| Material | Band-gap energy (eV) |
|---|---|
| Na0.75Cu0.25In5S8 | 1.85 |
| LaCu6 | 0 |
| SnCu5 | 0 |
| Ba3Sc1.5In0.5O5Cu2S2 | 2.8 |
| Cu6PS5Br | 2.2 |
| Cu3DyS3 | 1.6 |